Cu₂HgSnS₄ has a wider band gap (0.9 eV) than SnSe0.7Te0.3 (0.64 eV). Cu₆Sn₅ is a metal ($E_g$ = 0 eV). The valence and conduction bands of Cs2SnCl5.77Br0.23 are separated by around 4.63 eV. SnS0.34Se1.66 is known to have a band gap of 1.41 eV. Take the band gap of LiLa₃SnS₇ to be 2.4 eV.